With a bandgap of around 1.57 eV, Cu2GeS2.4Se0.6 is a semiconductor.

Eg(Sn2SbS1.8Se0.2I3) = 1.6 eV.

Consider NaInS0.5Se1.5, which has a bandgap of 2.48 eV.

Lead thiohypodiphosphate exhibits a bandgap of 2.57 eV.